Values from experiment

YbMn2Sb2 (P-3m1, of the Mn moments, by susceptibility and heat capacity, on a single crystal, for Mn) | measured | Néel temperature 116 K